Reported measurements

Ti2Ni (Fd-3m, powder) by measurement -> unit cell a = 11.319 Å
BaFe2S2.76Se0.20 (Cmcm, 6 K) by measurement -> unit cell a = 8.76 Å, b = 11.207 Å, c = 5.276 Å
EuCd2As2 (P-3m1, trigonal CaAl2Si2-type, 300 K) by measurement -> unit cell a = 4.442 Å, c = 7.333 Å
CuZnP2O7 (C2/m) by measurement -> unit cell a = 6.726 Å, b = 8.199 Å, c = 4.543 Å
Si (Fd-3m, 300 K) by measurement -> unit cell a = 5.431 Å, 20.02 Å³ per atom
Ag3SNO3 (P213) by measurement -> unit cell a = 7.929 Å, 15.58 Å³ per atom
AgLaSiS4 (P21/c, 298 K) by measurement -> unit cell c = 6.947 Å
CsCl (Pm-3m) by measurement -> unit cell a = 4.115 Å, 34.84 Å³ per atom
Cd2Cu(PO4)2 (P-1, 295 K) by measurement -> unit cell a = 4.798 Å, b = 5.58 Å, c = 6.722 Å
AuSn4 (Aea2) by measurement -> unit cell c = 11.708 Å
DyMnGe (Pnma) by measurement -> unit cell a = 7.037 Å, b = 4.094 Å, c = 8.092 Å, 19.43 Å³ per atom
La8Nb7S22 (Ccc2) by measurement -> unit cell a = 23.031 Å, b = 23.216 Å, c = 5.806 Å, 20.98 Å³ per atom
Pr2P2AuO (C2/m, 293 K) by measurement -> unit cell 19.89 Å³ per atom
C7H5Cl2O2Re (P21/m, 293 K) by measurement -> unit cell 13.45 Å³ per atom
Ba8Sb4H2O (I4/mmm) by measurement -> unit cell a = 5.153 Å, c = 37.917 Å
CuC3NClO3 (P21/c) by measurement -> unit cell 18.62 Å³ per atom
Ag3As0.8426Sb0.1574S3 (R3c, 299 K) by measurement -> unit cell a = 10.847 Å, c = 8.704 Å
Nd6Ni(GeS7)2 (P63, 296 K) by measurement -> unit cell a = 10.076 Å, c = 5.761 Å
K3Ta2S11 (C2/c) by measurement -> unit cell 25.98 Å³ per atom
Th2TeN2 (I4/mmm) by measurement -> unit cell a = 4.094 Å, c = 13.014 Å, 21.81 Å³ per atom
GdFePO (P4/nmm, powder) by measurement -> unit cell a = 3.861 Å, c = 8.123 Å
C9H10O2 (P21, 173 K) by measurement -> unit cell 9.23 Å³ per atom
KIO4 (I41/a, 297 K) by measurement -> unit cell a = 5.726 Å, c = 12.607 Å
Cr2NiS4 (C2/m, powder, 1.8 K) by measurement -> unit cell b = 3.405 Å
Sr(SbO3)2 (P-31m) by measurement -> unit cell a = 5.272 Å, c = 5.366 Å
TlUF6 (C2/m, powder, 295 K) by measurement -> unit cell a = 11.951 Å
NdMn2O5 (Pbam) by measurement -> unit cell a = 7.497 Å, b = 8.609 Å, c = 5.696 Å, 11.49 Å³ per atom
MnGaNi2 (Fm-3m, polycrystal, 295 K) by measurement -> unit cell a = 5.824 Å
Pr(BO2)3 (C2/c) by measurement -> unit cell b = 8.099 Å
Sn0.90Co0.10O2 (P42/mnm, nanostructure) by measurement -> unit cell a = 4.739 Å, c = 3.189 Å
Si3N4 (P63/m) by measurement -> unit cell a = 7.609 Å, c = 2.908 Å, 10.42 Å³ per atom
SmCuS2 (P21/c) by measurement -> unit cell 19.28 Å³ per atom